| Compound | Eg (eV) |
|---|---|
| strontium orthovanadate (Sr3V2O8) | 3.75 |
| VH0.5 | 0 |
| VRe3 | 0 |
| chromium(III) vanadate (CrVO4) | 2.6 |
| potassium trivanadate | 1.91 |
| PrV2Al20 | 0 |